Sr0.25Pb1.75GeSe4
Bandgap: 1.45 eV

Sr2GeSe4
Bandgap: 2.0 eV